Bandgap
- Ge2Sb2Te5: 0.5 eV
- Pb2GeSe4: 1.42 eV
- Cu1.10Ga1.09Ge0.91S4: 2.49 eV
- La4Ge3S6O6: 3.67 eV